Take the bandgap of ZnHg3S2Cl4 to be 2.65 eV. What is the bandgap of CePd2In? It has none, as it is a metal. What is the bandgap of cerium dicarbide? It has none, as it is a metal. Cerium monosulfide (CeS) is metallic, so its bandgap is 0 eV. Take the bandgap of Cu2CeSe3 to be approximately 0.22 eV. Ce2RhIn8 is metallic, so its bandgap is 0 eV.